Laboratory data

composition	unit cell (experimental)
Bi2Ir2O7 (Fd-3m, powder, cubic pyrochlore)	a = 10.325 Å
ZrHg (P4/mmm)	a = 3.147 Å, c = 4.17 Å, 20.65 Å³ per atom
ScInAg2 (Fm-3m)	a = 6.72 Å
Be12Mo (I4/mmm)	a = 7.251 Å
MgH1.0F1.0 (P42/mnm, 295 K)	a = 4.591 Å, c = 3.044 Å
NbCl5 (C2/m)	26.79 Å³ per atom
Tm5(SiSb)2 (Cmce)	a = 14.768 Å, b = 7.723 Å, c = 7.741 Å
C9H5Br2INO2 (P-1, 293 K)	14.84 Å³ per atom